copper tantalum selenide
Energy gap: 2.35 eV

CuHgSCl
Energy gap: 1.52 eV

Cu2BaSnSe4
Energy gap: 1.72 eV

Dy2O2Bi
Energy gap: 0 eV

CsCdDySe3
Energy gap: 2.57 eV

DyV2BiO8
Energy gap: 2.66 eV